Table 7. Band gap of some solids
Material	$E_g$ (eV)
Li₂PbGeS₄	2.41
Li₂B₄O₇	10.1
Li₄GeS₄	4.13
LiVO₃	3.1
LiCl	9.4
LiI	6.1